Energy gap
- strontium gallate (SrGa2O4): 4.7 eV
- CsAl0.33W1.67O6: 3.5 eV
- LaBiSSeO: 0.5 eV
- BiZn2VO6: 2.4 eV